Bandgap
- RhTeCl: 0.7 eV
- HfRh: 0 eV
- Rh3Th7: 0 eV
- La2Rh3Si5: 0 eV
- Ru2Th: 0 eV
- RuAs2: 0.8 eV
- Si4P4Ru: 1.9 eV
- RuS2: 1.3 eV
- NbRuSi: 0 eV
- Ru2Ge3 (high-temperature): 0.34 eV